| Compound | Gap (eV) |
|---|---|
| RbZn2BBr2O3 | 5.79 |
| rubidium hexabromotellurate(IV) (Rb2TeBr6) | 2.19 |
| niobium(V) bromide | 2.0 |
| Tl2TeBr6 | 2.06 |
| RbPb2Br5 | 3.51 |
| mercury dibromide | 3.6 |